For AgLaSiS4 (P21/c), the band gap is around 3.33 eV. For LaOBiS2, Eg = 1.0 eV. KLaGeS4 possesses a band gap of 3.4 eV. How wide is the band gap in La2MoO6? It's about 3.65 eV.